The band gap is 2.09 eV for B4.3C and 0 eV for Cr₅B₃.